CaIrSi3 is a metallic conductor, and has no band gap. CaMg2AlN3 exhibits a band gap of 3.54 eV. CaHg is a metal, with no band gap. What is the band gap of CaAuIn2? It has none, as it is a metal. For Na2Ca2(CO3)3, the band gap is 6.05 eV. Ca0.999Eu0.001MgSi2O6 is an insulator whose band gap is around 7.9 eV.